Band gap
- VN0.80: 0 eV
- LaHfO2N: 3.35 eV
- BaTaO2N: 1.8 eV
- LaTaO2N: 1.9 eV
- Hf3N4: 1.8 eV
- MgSiN2: 5.6 eV